Band gap
- Ba3In2O6: 2.8 eV
- BaSn2S5: 2.35 eV